Band gap
- As0.19P0.81: 0.2 eV
- AgAsSe2: 0.9 eV
- CsBaAsS4: 2.91 eV
- vanadium monoarsenide (VAs): 0 eV
- EuAuAs: 0 eV
- zinc silicon arsenide: 1.7 eV
- cadmium tin diarsenide: 0.26 eV
- As4U3: 0 eV
- iron diarsenide (FeAs2): 0.2 eV
- Ba2As2Se5: 1.45 eV